| Material | $E_g$ (eV) |
|---|---|
| Y2Ta2O5N2 | 2.2 |
| KYGeS4 | 3.15 |
| Cs2NaY0.997Ce0.003Br6 | 6.16 |
| CuY | 0 |
| Y2Cl3 | 1.14 |
| Ge10Ir4Y5 | 0 |
| Y4O4Se2.83 | 1.28 |
| Mg2YVO6 | 2.9 |
| Y4S3(Si2O7) | 3.6 |
| YbPd | 0 |